Table 2. Band gap of some solids
Material	Eg (eV)
boron carbide (B4C)	2.09
C7H8N2O2	2.49
Na2H3C3N3O4	5.06
CeB2Rh2C	0
naphthalene	5.0
B4.3C	2.09
yttrium nickel borocarbide (YNi2B2C)	0
Zr3Al3C5	0
potassium graphitide	0
AgH3C4IN	2.92